The band gap is 2.7 eV for K₂Hg₃Ge₂S₈ and 1.89 eV for BaHf0.365Zr0.635S3.